CeCoSi is a metal (E_g = 0 eV).

Another example is Cu2CeSe3, with a band gap of around 0.22 eV.

The band gap in CeTmS3 amounts to 1.3 eV.

For Ce2O3, the band gap is about 2.4 eV.

The band gap of CeZn is 0 eV, as it is metallic.

What is the band gap of CeIrGe3? It has none, as it is a metal.

Ce3Al11 has a band gap of 0 eV. It is a metal.

How wide is the band gap in CeErS3? It's around 1.3 eV.

For CeBe13, the band gap is zero.

For CePd5Al2, the band gap is zero.